Band gap
- samarium niobate: 4.95 eV
- Li2HgSnSe4: 1.93 eV
- bismuth pyrostannate (Bi2Sn2O7): 2.75 eV
- BaSn2S5: 2.35 eV